ErV2BiO8 ($E_g$ = 2.63 eV) is a semiconductor.

LaPdBi is a narrow-gap material with a band gap of about 0.05 eV.

BiZn2VO6 is a semiconductor with a band gap of 2.4 eV.

How wide is the band gap in Ca6Sb0.94Bi1.06N2? It's 1.1 eV.